## MnAlGe (P4/nmm): Saturation moment per Mn atom of MnAlGe in its ferromagnetic state (Mn spins parallel), extrapolated to 0 K
Measured results
value: 1.7 muB/Mn